Forbidden gap
- bismuthyl bromide (BiOBr): 2.75 eV
- Bi2TeO5: 3.21 eV
- Cd2BiVO6: 2.78 eV
- Sr3BiN: 0.89 eV